Laboratory data

[experimental] FeSe (P4/nmm, calorimetric): Debye temperature = 210 K
[experimental] AgGaTe2 (I-42d, calorimetric): Debye temperature = 182 K
[experimental] Cr0.5Fe0.5Ga (R-3m, calorimetric): Debye temperature = 377 K
[experimental] HfPd2Sn (I4/mmm, polycrystal, calorimetric): Debye temperature = 171 K
[experimental] GaN0.99O0.01 (P63mc, doped, wurtzite, elastic, 293 K): Debye temperature = 625 K
[experimental] LaH2 (Fm-3m, calorimetric): Debye temperature = 348 K
[experimental] LaFePO0.94F0.06 (P4/nmm, doped, tetragonal ZrCuSiAs-type, calorimetric): Debye temperature = 361 K
[experimental] Ta (Im-3m): Debye temperature = 246 K
[experimental] La3Bi4Pt3 (I-43d, cubic I-43d, calorimetric): Debye temperature = 175 K
[experimental] Al2Si2H4O9 (P1, powder, calorimetric): Debye temperature = 500 K
[experimental] Pd0.4Rh0.6 (Fm-3m, calorimetric): Debye temperature = 397.5 K
[experimental] LaNiBN (P4/nmm, polycrystal, calorimetric): Debye temperature = 412 K
[experimental] MnBi (P63/mmc, calorimetric): Debye temperature = 160 K
[experimental] Mg3Sb1.99Te0.01 (P-3m1, elastic): Debye temperature = 228 K
[experimental] TeO2 (P41212, elastic): Debye temperature = 235 K
[experimental] Be2SiO4 (R-3, calorimetric): Debye temperature = 939 K
[experimental] BaFe2Se3 (Pnma, polycrystal, calorimetric): Debye temperature = 183 K
[experimental] Ir0.95Pt0.05Te2 (P-3m1, trigonal 1T (CdI2-type), calorimetric): Debye temperature = 147 K
[experimental] Ta0.3Hf0.7 (Im-3m, calorimetric): Debye temperature = 155 K
[experimental] Nb2AlC (P63/mmc, polycrystal, elastic): Debye temperature = 577 K
[experimental] CdGeAs2 (I-42d, calorimetric): Debye temperature = 241 K
[experimental] SrGa0.6Al0.4Ge (P6/mmm, calorimetric): Debye temperature = 286 K
[experimental] Ag8SiS6 (Pna21, from the speeds of sound, on a polycrystal): Debye temperature = 164 K
[experimental] Ti2AlC0.5N0.5 (P63/mmc, 99.5% dense, elastic): Debye temperature = 738 K
[experimental] Ba0.85Ir4As12 (Im-3, ceramic, filled skutterudite, calorimetric): Debye temperature = 311 K
[experimental] BaCo2As2 (I4/mmm, calorimetric): Debye temperature = 302 K
[experimental] V2AlC (P63/mmc, polycrystal, calorimetric): Debye temperature = 658 K
[experimental] LaIrAl4Si2 (P4/mmm, calorimetric): Debye temperature = 391 K
[experimental] Ni (Fm-3m, elastic): Debye temperature = 474 K
[experimental] CuInTe2 (I-42d, polycrystal, elastic): Debye temperature = 197.5 K
[experimental] TlI (Cmcm, polycrystal, calorimetric): Debye temperature = 103 K
[experimental] NbFeSb (F-43m, polycrystal, calorimetric): Debye temperature = 375 K